Values from experiment

- Pr4S3NCl3 (P63mc): unit cell (lab-measured) a = 9.269 Å, c = 6.882 Å, 23.27 Å³ per atom